Reported measurements

ThO2 (Fm-3m): Pressure derivative of the bulk modulus at zero pressure, dB/dP (positive: stiffens under compression), fitted together with B0 = 198 GPa by measurement -> value 4.6 GPa per GPa
NiS (R3m): Slope of the bulk modulus with hydrostatic pressure, dK/dP, from a Birch-Murnaghan fit up to 34.7 GPa at room temperature; positive means the crystal stiffens under compression by measurement -> value 5 GPa per GPa